Laboratory data

composition & method & spin stiffness [meV Å²] \\
\hline
Co3Sn2S2 (R-3m, for spin waves in the basal plane, at 8 K, by inelastic neutron scattering, on co-aligned single crystals) & experiment & 803 \\
Fe3Sn2 (R-3m, extrapolated to 0 K from 480 K and above, by small-angle inelastic neutron scattering) & experiment & 231 \\